U2Co3Si5 is a metal (E_g = 0 eV). Ag8SiSe6 is known to have a bandgap of 0.97 eV. The accepted value for the bandgap of osmium sesquisilicide (Os2Si3) is about 2.3 eV. Magnesium silicon arsenide exhibits a bandgap of approximately 1.83 eV. Silicon triboride exhibits a bandgap of around 2.0 eV. Al2(FeSi)3 possesses a bandgap of about 0.18 eV.